Cs2PtF6 (P-3m1, powder, at 589 nm, along c) by measurement -> refractive index 1.542
SiC (P63mc, 6-layer polytype, at 589.3 nm, along c) by measurement -> refractive index 2.69
Al0.66Ga0.34N (P63mc, at 632.8 nm, along c) by measurement -> refractive index 2.211
HfO2 (P21/c, film, at 550 nm, monoclinic) by measurement -> refractive index 2.01